With a gap of 2.47 eV, PbBiO2Br is a semiconductor.

With a gap of approximately 1.38 eV, Pb14As6S23 is a semiconductor.

PbBi2O6 is a semiconductor whose gap is approximately 1.92 eV.

Tl4PbI6 has a 2.35 eV gap.

Eg(Pb3.0SBr2.6I1.5) = 2.33 eV.

Pb0.83Sn0.17Se's gap is 0.11 eV.

CsPbBr0.3Cl2.7 exhibits a gap of 2.86 eV.

PbSe exhibits a gap of about 0.27 eV.

KPb2Cl5 has a wider gap (4.79 eV) than Sr1.31Pb0.69GeSe4 (1.65 eV).